$E_g$(NbI5) = 1.0 eV. PbBi2Nb2O9 is a semiconductor whose energy gap is around 2.88 eV. Cu3NbS3.2Se0.8's energy gap is 2.43 eV. $E_g$(CsLa2Ti2NbO10) = 3.85 eV.